Measured properties

Lu3NbO7 (Fm-3m, absorption edge in optical transmission) by measurement -> band gap 3.8 eV
Ba2IrO4 (I4/mmm, film, optical absorption edge, 295 K) by measurement -> band gap 0.11 eV